Table 7. Bandgap of some solids
Material	Eg (eV)
V3PN	0
C5H6ClN3O2	2.87